The gap is 3.4 eV for PbHfO3 and 4.37 eV for Cs4PbCl6.